| Material | Band gap (eV) |
|---|---|
| SrPd3O4 | 0.22 |
| KGd(WO4)2 | 4.3 |
| TbTaO4 | 4.0 |
| Fe2TiO5 | 2.2 |
| Mg0.27Zn0.73O | 3.92 |
| CrO3 | 2.0 |
| BaTi(PO4)2 | 3.8 |
| ThTeO | 1.45 |
| Ba2V2O7 | 3.09 |
| ScVO4 | 3.49 |